Bandgap
- Re₆Se₈Cl₂: 1.58 eV
- Nd₃WO₆Cl₃: 3.66 eV